## Ce2MgGe2 (P4/mbm)
Experimental results
unit cell: a = 7.506 Å, c = 4.424 Å, 24.92 Å³ per atom

## Rb2SnI6 (Fm-3m)
Experimental results
unit cell: a = 11.6 Å, 43.36 Å³ per atom

## CuP2(HO)4 (P21/c, 100 K)
Experimental results
unit cell: a = 7.208 Å, b = 5.322 Å, c = 6.212 Å

## UFeS3 (Cmcm, 100 K)
Experimental results
unit cell: a = 3.791 Å, b = 11.574 Å, c = 8.688 Å, 19.06 Å³ per atom

## H8C6O3 (P21/c, 100 K)
Experimental results
unit cell: 8.67 Å³ per atom

## CuGeO3 (Pmma)
Experimental results
unit cell: a = 8.47 Å, b = 2.941 Å, c = 4.81 Å, 11.98 Å³ per atom

## CePtSi3 (I4mm, 300 K)
Experimental results
unit cell: c = 9.607 Å

## CuAl0.5Ga0.5Te2 (I-42d, film)
Experimental results
unit cell: c = 11.92 Å

## FeC6O6N2H6 (P-1, 293 K)
Experimental results
unit cell: 9.85 Å³ per atom

## Li2CO3 (C2/c, powder, 4 K)
Experimental results
unit cell: a = 8.345 Å, b = 4.975 Å, c = 6.16 Å

## Ho5Rh2In4 (Pbam, polycrystal, 295 K)
Experimental results
unit cell: c = 3.585 Å

## DyAgGe (P-62m)
Experimental results
unit cell: a = 7.114 Å, c = 4.206 Å, 20.48 Å³ per atom